formula	value (measured) [degC]
Co2N (Pnnm, powder): Temperature at which orthorhombic Pnnm (eta-Fe2C-type) Co2N transforms on heating to epsilon-type nitrogen order (the family of the P-31m structure; the abstract names no space group for it). The transition is endothermic, so the epsilon-type phase lies higher in enthalpy than Pnnm	398
TiPd (Pmma): Austenite finish temperature (orthorhombic B19 to cubic B2, on heating) of TiPd with 6% of the Ti replaced by Zr (3 at% Zr), lowered from 587 degC in undoped TiPd	533
VO2 (P42/mnm, film): Metal-semiconductor (rutile-monoclinic) transition temperature of a nanograined VO2 film heavily doped with Si at Si/V = 0.17, 22 degC lower than that of undoped bulk VO2; the lattice site of the Si is not stated, so it is not shown to replace O	46.1
TiPd (Pmma): Martensite start temperature (cubic B2 to orthorhombic B19, on cooling) with 4 at.% Co in place of Pd (Ti50Pd46Co4), down from 527 degC in undoped TiPd	455
Sr2Fe2O5 (Ima2): Approximate Néel temperature of brownmillerite Sr2Fe2O5, below which the Fe spins have G-type antiferromagnetic order (every nearest Fe neighbour antiparallel, within and between planes)	400
Ni4Mo (I4/m): Order-disorder critical temperature (ordered D1a to disordered fcc) of Ni4Mo with 0.74 wt.% Cr (0.94 at.%) added at a fixed Ni:Mo ratio of 4:1; lowered from 868 degC without Cr	845
CdCO3 (R-3c, powder): Critical temperature of Cd/Mg cation ordering in Cd0.5Mg0.5CO3 annealed at 1 GPa, from the dolomite-type ordered phase (R-3) below to the disordered calcite-type phase (R-3c) above	702
TiPd (Pmma): Martensite start temperature (cubic B2 to orthorhombic B19, on cooling) of undoped Ti50Pd50, the reference for Zr replacing Ti	527